Laboratory data

- EuZn2P2 (P-3m1, powder, 300 K): unit cell (experimental) a = 4.087 Å, c = 7.007 Å
- Tm5(SiSb)2 (Cmce): unit cell (experimental) a = 14.768 Å, b = 7.723 Å, c = 7.741 Å
- CuAs12P4S12Cl (P31c, 123 K): unit cell (experimental) a = 13.314 Å, c = 21.172 Å, 27.08 Å³ per atom
- Ag2C6O5N2H4 (P21/c, 293 K): unit cell (experimental) 10.87 Å³ per atom